Measured properties

| formula | Vickers hardness [GPa], lab-measured |
|---|---|
| HfW2 (Fd-3m, polycrystal, load 98.07 N) | 9.51 |
| Nd2SO2 (P-3m1) | 5.82 |
| MnB (Pnma, polycrystal, 96.2% dense, load 4.9 N) | 15.7 |